Li2ZnSnS4 and Li0.1Zn0.9Ge1.1Ga0.9N3 have energy gaps of 2.87 and 3.1 eV, respectively.